{"formula": "Cr23C6 (Fm-3m): Slope of the measured volume per atom (cell volume over 116 atoms) of Cr23-xFexC6 against the Fe fraction of the metal atoms, x/23, from a linear fit to Westgren's data: V = 10.443 - 0.536 (x/23) Å^3. Negative means that the lattice shrinks as Fe replaces Cr", "source": "measured", "value [Å^3 per atom per unit Fe fraction x/23]": -0.536}